SnS0.8Se1.2
Band gap: 1.53 eV

Cu₃YSe₃
Band gap: 0.88 eV

mercury selenogallate
Band gap: 1.95 eV

europium monoselenide
Band gap: 1.8 eV